The accepted value for the bandgap of CsZnAgS2 is about 2.12 eV.

Consider AgIn5S8, which has a bandgap of around 1.8 eV.

AgHgPS4 possesses a bandgap of about 2.63 eV.

Ag3AuTe2 exhibits a bandgap of around 0.58 eV.